The bandgap of CeRhSi3 is 0 eV, as it is metallic.

How wide is the bandgap in SiC (α)? It's 3.0 eV.

Fe2SiS4 has a bandgap of 1.54 eV.

Consider Ag8SiSe6, which has a bandgap of approximately 0.97 eV.

The valence and conduction bands of K2EuSiSe5 are separated by around 2.0 eV.

Pr5Si3 is a metallic conductor, and has no bandgap.

Yb2AlSi2 is metallic, so its bandgap is 0 eV.

Another example is Ag2BaSiSe4, with a bandgap of 1.83 eV.

The bandgap of Fe3Sc2Si5 is 0 eV, as it is metallic.

The bandgap of MnSi is 0 eV, as it is metallic.